Table 5. Forbidden gap of some solids
Material	E_g (eV)
aluminum arsenide	2.16
AsRh	0
YbNi4As2	0
germanium arsenide (GeAs)	0.8
LaNiAsO	0
In3As2P	0.7